Table 3. Bandgap of some solids
Material	E_g (eV)
CsPb2Cl3.57Br1.43	4.1
Cs2Ga2S5	2.91
Cs2NaYI6	3.65
cesium triiodide	1.79
CsAgCdS2	2.42
Cs2MgSn3Se8	1.92